Going from Na3In2P3 to ZnGa2GeN4, the gap rises from 1.27 eV to 3.02 eV.